The valence and conduction bands of Pb0.85Sn0.15Te are separated by around 0.11 eV. E_g(CuTe2I) = 1.2 eV. The forbidden gap in Ga2Se0.3Te2.7 amounts to 1.15 eV. TaTe4 has no forbidden gap: it is a metal. Te is a narrow-gap material with a forbidden gap of approximately 0.33 eV. Mg3Pb3TeP2O14 is known to have a forbidden gap of about 4.96 eV. PbBi4Te7 (E_g = 0.2 eV) is a narrow-gap material. The forbidden gap in CuTeCl amounts to around 1.4 eV. FeTe2 is a semiconductor whose forbidden gap is 0.92 eV. For AgTlTe2, the forbidden gap is 0.6 eV.